The band gap is 1.9 eV for SrCdGeSe4, 4.88 eV for KH3(SeO3)2, 1.56 eV for PrLuSe3, 1.22 eV for CuIn2Se3.5, 2.0 eV for Al0.28In1.72Se3 and 1.65 eV for KTbSe4.